Gap
- As4U3: 0 eV
- UIn3: 0 eV
- UFe2Ge2: 0 eV
- U3Bi4Ni3: 0.1 eV
- U3Ni3Sn4: 0 eV
- U3Ni3Sb4: 0.27 eV